E_g(Sn3PO4F3) = 4.31 eV.

PdSn has no gap: it is a metal.

Cs2SnCl2.68Br3.32 is known to have a gap of around 3.55 eV.

ZrNiSn possesses a gap of about 0.46 eV.